Zn0.5Mg0.5Ga2O4 has a forbidden gap of 4.75 eV. K2Mg0.5Zn2.5Se4 is a wide-gap material. Its forbidden gap is 3.06 eV.